BaTi(PO4)2 is a wide-gap material whose forbidden gap is approximately 3.8 eV. Sr0.95La0.05TiO3 exhibits a forbidden gap of about 3.02 eV. The valence and conduction bands of calcium titanium trioxide are separated by about 3.5 eV. SrLa4Ti4O15 has a 3.82 eV forbidden gap. Y0.667Cu3Ti4O12 has a 1.8 eV forbidden gap. Tetratitanium heptaoxide (Ti4O7) and titanium(IV) nitride have forbidden gaps of 0.25 and 0.93 eV, respectively. Bi12TiO20 (E_g = 3.1 eV) is a wide-gap material. Another example is Li2La2Ti3O10, with a forbidden gap of around 3.64 eV. RuTi is a metal, with no forbidden gap.